E_g(GaN) = 3.4 eV.

CuN3 is a wide-gap material with a forbidden gap of around 4.17 eV.

C4H4N6O5 is a semiconductor whose forbidden gap is approximately 2.45 eV.

Dy2Mo2O7 is a narrow-gap material. Its forbidden gap is 0.17 eV.

Another example is Ca0.95Mn0.05MoO4, with a forbidden gap of around 3.76 eV.

Mo is a metal, with no forbidden gap.